What is the bandgap of Nb5Se4? It has none, as it is a metal.

Columbium (Nb) has no bandgap: it is a metal.

The conduction band of NbAgSe2O7 lies 3.12 eV above its valence band.

For niobium monophosphide, the bandgap is zero.

SbNbO4 is a wide-gap material with a bandgap of approximately 3.1 eV.

NbRuB has a bandgap of 0 eV. It is a metal.

Strontium metaniobate is a wide-gap material with a bandgap of 4.18 eV.

CsNbWO6 is characterized by a bandgap of approximately 3.5 eV.

Consider strontium bismuth niobium oxide (SrBi2Nb2O9), which has a bandgap of about 3.43 eV.

Copper(II) niobate is known to have a bandgap of 1.9 eV.